Some typical values of the band gap are 3.54 eV for SrEr2S4, 2.6 eV for sulfur (S), 4.11 eV for LiGaSiS4, 3.15 eV for Sr2GeGa2S6O, 2.0 eV for La5Cu6.33O4S7, 1.11 eV for Ag3SI (β), 0.38 eV for NbS3 (P21/m), 1.88 eV for Ag2BaSnS4, 1.35 eV for Hf2Se3S and 0 eV for PbS3Ta.